PbS
Bandgap: 0.41 eV

Cu2ZnSnS0.92Se3.08
Bandgap: 1.19 eV